| Compound | E_g (eV) |
|---|---|
| ZnDy2S4 | 3.1 |
| DyVO4 | 3.72 |